The band gap of NdGaO₃ is around 3.8 eV. NdGa₂ is metallic, so its band gap is 0 eV. The band gap of Nd₂SO₂ is 4.28 eV. With a band gap of 0.48 eV, NdTe₂ is a narrow-gap material.